The forbidden gap is 0.72 eV for Hg3In2Te6, 0.17 eV for Cu2HgSnSe4, 1.8 eV for Hg2Ta2O7, 1.93 eV for Li2HgSnSe4, 3.2 eV for Hg3Se2Cl2, 2.53 eV for Hg4BiSe2Cl5, 1.9 eV for AgHgAsS3, 1.96 eV for Cs2HgSn3Se8, 3.5 eV for Hg2Cl2 and 0.9 eV for Tl2Hg3Te4.